Mn3Ga (P63/mmc, polycrystal, 5 K): Net saturation moment at 5 K, averaged over Mn and Fe atoms, of hexagonal Mn2.9Ga with Fe replacing 10% of the Mn (not Ga) | lab-measured | value 0.04 muB per transition-metal atom